The valence and conduction bands of Sr2Ni0.4Zn0.6TeO6 are separated by 3.86 eV. HfNi2Al is a metallic conductor, and has no band gap. The band gap in HoNi0.92Sb amounts to around 0.15 eV. Yb2Ni12P7 has a band gap of 0 eV. It is a metal.